Some typical values of the band gap are 2.61 eV for Cu1.1Al0.9Se1.9 and 1.45 eV for RbCu₂VS₄.